BeGeN2
Band gap: 4.9 eV

Cs2CdGe3S8
Band gap: 3.38 eV

Ba3Ge2O4Te3
Band gap: 2.08 eV

RbBiGeS4
Band gap: 2.23 eV

K4GeP4S12
Band gap: 3.0 eV

ZrGeTe4
Band gap: 0.5 eV